C4H10N2O4 is an insulator whose band gap is about 5.1 eV. How wide is the band gap in yttrium vanadate (YVO4)? It's about 3.7 eV.